Some typical values of the band gap are 3.87 eV for Cs2SnCl5.6Br0.4, 3.9 eV for Cs2SnCl6, 2.44 eV for Cs2SnS14, 2.15 eV for CsCuTeS3, 6.2 eV for CsI and 1.3 eV for Cs2PtI6.